Table 8. Forbidden gap of some solids
Material	$E_g$ (eV)
CsDyZnS₃	3.84
ZnFe₄CoO₈	1.31
Zn0.05Cd0.95S	2.48
Li₂ZnSnS₄	2.87
MnZnTe₂	2.0
ZnS0.7O0.3	3.1